For InAs0.66P0.34, the band gap is approximately 0.7 eV.

The valence and conduction bands of GaAs0.6P0.4 are separated by about 1.91 eV.